The band gap is 0 eV for YS, 0 eV for YSi₃Ni, 4.6 eV for Ba₂YTaO₆ and 0 eV for Ru₂YZn₂₀.